Reported measurements

formula, source, value [°C]
"Ti (P63/mmc): Eutectoid temperature of Ti alloyed with Sc: the lowest temperature at which the bcc (beta) phase is stable against hcp (alpha) Ti plus hcp Sc, at 8.5 wt% Sc (91.5 wt% Ti)", measured, 875